AgRhO₂
Forbidden gap: 1.7 eV

LaRhGe₃
Forbidden gap: 0 eV

U₂RhIn₈
Forbidden gap: 0 eV

HfRh
Forbidden gap: 0 eV

La₂Rh₃Si₅
Forbidden gap: 0 eV

LaRh₃B
Forbidden gap: 0 eV